CrFeO3 exhibits a band gap of around 1.67 eV.

It takes 4.5 eV to lift an electron across the band gap of Zn3Ta2O8.